How wide is the band gap in Ga0.878In0.122As0.113Sb0.887? It's approximately 0.58 eV.

As4S4 possesses a band gap of approximately 2.5 eV.